The valence and conduction bands of BaCd2P2 are separated by 1.46 eV.

The band gap of Cd3Mg is 0 eV, as it is metallic.